Laboratory data

formula & method & value [uOhm cm] \\
\hline
Te2Pd (P-3m1): Residual resistivity at 2 K of PdTe2 with 9% of the Pd replaced by Pt (Pd0.91Pt0.09Te2), up from 0.75 uOhm cm in a Pt-free crystal & experiment & 16.3 \\
MgB2 (P6/mmm): In-plane residual resistivity, just above the superconducting transition, of MgB2 with a nominal 2% of its B replaced by C; it rises to this from 1 uOhm cm in the undoped crystal & experiment & 3 \\